NbSi2 is a metal, with no bandgap. U3Si2 is a metal, with no bandgap. Ca2Si is characterized by a bandgap of about 0.9 eV. E_g(Na6Si3S8O) = 3.57 eV. The accepted value for the bandgap of Si3N4 is 5.05 eV. For EuCu2SiS4, E_g = 2.36 eV.